Band gap
- vanadium aluminium carbide: 0 eV
- Ta2AlC: 0 eV
- Al2Ag2Bi2S3Cl8: 2.2 eV
- sodium β-alumina (NaAl11O17): 6.0 eV
- aluminum telluride: 2.5 eV
- Zr3Al3C5: 0 eV